With a band gap of 2.5 eV, NiC2(SN)2 is a semiconductor.

GdMo6S8 is metallic, so its band gap is 0 eV.